Experimental results

composition & method & value [GPa/GPa] \\
\hline
SnO2 (P42/mnm): Hydrostatic pressure derivative of the elastic constant C12, dC12/dP, from data up to 1 GPa (positive: stiffens under compression) & experiment & 6.14 \\
Hf (P63/mmc, 295 K): Pressure derivative of the isotropic shear modulus of hcp Hf, dG/dP at zero pressure and room temperature, from a finite-strain fit to sound velocities up to 10.4 GPa (positive: stiffens under compression) & experiment & 0.6 \\
BaClF (P4/nmm, powder): Pressure derivative of the bulk modulus, dB/dP at zero pressure (positive: stiffens under compression), from a Murnaghan fit to room-temperature volumes up to about 21 GPa & experiment & 5.2 \\
Co (P63/mmc, 300 K): Pressure derivative dC12/dP of the elastic constant C12 of hcp Co, linear fit from 0 to 39 GPa of hydrostatic pressure (positive: stiffens under compression) & experiment & 3 \\
Co (P63/mmc, 300 K): Pressure derivative dC13/dP of the elastic constant C13 of hcp Co, linear fit from 0 to 39 GPa of hydrostatic pressure (positive: stiffens under compression) & experiment & 4.2 \\